Laboratory data

Mg0.49Fe0.483Ti0.027O (Fm-3m, rock salt (B1), high spin, 300 K): K0' of high-spin state, spin crossover Birch-Murnaghan fit | experimental | value 4.12 1
Ta (Im-3m): Pressure derivative of the bulk modulus, B' = dB/dP at zero pressure (positive means stiffening under compression), of bcc Ta, from a third-order Birch-Murnaghan fit to its volume against pressure up to 174 GPa (B0 = 194.7 GPa) | experimental | value 3.4 1
Cu (Fm-3m, polycrystal, 295 K): ratio of a polycrystal's electrical resistance at a nearly hydrostatic pressure of 10,000 kgf/cm2 (0.98 GPa) to that at 1 atm, at room temperature, not corrected for the change of the sample's dimensions | experimental | value 0.981 1
Mn5Si3 (P63/mcm, powder, 300 K): Fraction of the 4d (chain) metal sites occupied by Fe in Mn4FeSi3 (20% of Mn replaced by Fe; a random distribution would give 0.2) | experimental | value 0.436 1
B (Pnnm, gamma-B28 orthorhombic, 293 K): K', third-order Birch-Murnaghan fit below 40 GPa | experimental | value 2.5 1
LaAlO3 (Pm-3m): Pressure derivative dK/dP of the bulk modulus of cubic LaAlO3 at 14.8 GPa (positive: stiffens on compression), from a third-order Birch-Murnaghan fit to cubic-phase volumes up to 63 GPa | experimental | value 3.4 1
Ce2IrIn8 (P4/mmm, powder, tetragonal Ho2CoGa8 type, 295 K): B0' from Murnaghan fit | experimental | value 5.73 1
Ca3Al2Si3O12 (Ia-3d, ceramic, cubic garnet, 300 K): adiabatic Ks' at zero pressure, 4th order finite strain fit | experimental | value 4.41 1